composition, source, unit cell
"C7H6Cl2O3S (P-1, 180 K)", measured, 12.4 Å³ per atom
"Sr3NiIrO6 (R-3c, powder, rhombohedral K4CdCl6-type spin chain, hexagonal setting, 2 K)", measured, "a = 9.61 Å, c = 11.17 Å"
Er2MoO6 (C2/c), measured, 12.6 Å³ per atom
"C7H3ClF2O (P-1, 90 K)", measured, 12.1 Å³ per atom